KMgF3 (Pm-3m) by measurement -> electronic permittivity 1.85
KNbO3 (Pm-3m) by measurement -> electronic permittivity 4.69
Si (Fd-3m) by measurement -> electronic permittivity 11.85